K2EuSiSe5's bandgap is about 2.0 eV. EuCo2P2 is a metal, with no bandgap. Ba0.999Eu0.001ClI possesses a bandgap of 6.26 eV. Another example is EuZn2Sb2, with a bandgap of 0.45 eV.